Measured properties

According to lab measurements, Na2WO4 (Fd-3m, ceramic, cubic spinel) has a highest zone-centre phonon of 930 cm⁻¹.